Experimental results

By experiment, one obtains for TbPtIn (P-62m) a unit cell of a = 7.593 Å, c = 3.876 Å.
Measurements on H5C2SN2O2 (Pna21, 143 K) yield a unit cell of a = 7.324 Å, b = 9.82 Å, c = 13.738 Å, 10.29 Å³ per atom.
By experiment, one obtains for Pu (P21/m) a unit cell of 20.04 Å³ per atom.
By experiment, one obtains for PdSbSe (P213) a unit cell of a = 6.318 Å.
By experiment, one obtains for CoFeMnSn (F-43m, 300 K) a unit cell of a = 6.002 Å.
Measurements on Na2CuF4 (P21/c) yield a unit cell of c = 5.612 Å.
Measurements on NaCrSnO4 (Pnma, 298 K) yield a unit cell of a = 9.267 Å, b = 3.048 Å, c = 10.934 Å.
Measurements on ZrCoGa (P63/mmc) yield a unit cell of a = 5.103 Å.
Measurements on Ti3Sn (Cmcm, powder, 93 K) yield a unit cell of a = 5.87 Å, b = 10.37 Å, c = 4.76 Å.
Measurements on Lu(IO3)3 (P21/c) yield a unit cell of a = 8.641 Å, b = 5.996 Å.
By experiment, one obtains for TbFWO4 (P-1) a unit cell of a = 4.672 Å, b = 6.08 Å, c = 6.88 Å.
By experiment, one obtains for BaCaP2H2O8 (P21/c, 293 K) a unit cell of 11.91 Å³ per atom.
Measurements on CsGeI3 (R3m, 293 K) yield a unit cell of a = 8.358 Å, c = 10.61 Å, 42.79 Å³ per atom.
Measurements on MnSn9O20 (P42/mnm) yield a unit cell of a = 4.733 Å, c = 3.18 Å.
By experiment, one obtains for HfC (Fm-3m) a unit cell of a = 4.636 Å.
Measurements on Hf0.51Ti0.49Ni0.98Sn (F-43m, half-Heusler) yield a unit cell of a = 6.033 Å.
Measurements on Ce3InC0.934N0.025 (Pm-3m) yield a unit cell of a = 5.122 Å.
Measurements on GaCuS2 (I-42d) yield a unit cell of a = 5.347 Å, c = 10.474 Å, 18.72 Å³ per atom.
Measurements on NiPS1.5Se1.5 (C2/m) yield a unit cell of c = 6.77 Å.
By experiment, one obtains for RbMnP (P4/nmm, powder, 12.5 K) a unit cell of c = 7.955 Å.
By experiment, one obtains for Ti4AlN3 (P63/mmc, powder) a unit cell of a = 2.988 Å.
By experiment, one obtains for KBe2BO3F2 (R32) a unit cell of a = 4.427 Å, c = 18.744 Å, 11.78 Å³ per atom.
By experiment, one obtains for Zr3Fe (Cmcm) a unit cell of a = 3.321 Å, b = 10.966 Å, c = 8.825 Å, 20.09 Å³ per atom.
By experiment, one obtains for Ti6O11 (P-1) a unit cell of 10.57 Å³ per atom.
Measurements on CaCo2P2 (I4/mmm, powder, 2 K) yield a unit cell of a = 3.851 Å, c = 9.555 Å.
Measurements on HfSn2 (P6422, polycrystal) yield a unit cell of a = 5.482 Å, c = 7.611 Å.
By experiment, one obtains for BaAgSb (P63/mmc) a unit cell of a = 4.837 Å, c = 9.177 Å, 30.99 Å³ per atom.
By experiment, one obtains for C3H7N9O4 (P21/c, 163 K) a unit cell of a = 7.304 Å, b = 6.395 Å, c = 18.719 Å.
Measurements on ZnCu3(OH)6Cl2 (R-3m, herbertsmithite, rhombohedral, hexagonal setting) yield a unit cell of a = 6.833 Å, c = 14.069 Å.
By experiment, one obtains for CeOs4Sb12 (Im-3, powder, filled skutterudite) a unit cell of a = 9.304 Å.
By experiment, one obtains for ZnCu2SnSe4 (I-4, powder, 300 K) a unit cell of a = 5.694 Å, c = 11.353 Å.
By experiment, one obtains for TbVO4 (I41/amd) a unit cell of a = 7.15 Å, c = 6.31 Å, 13.44 Å³ per atom.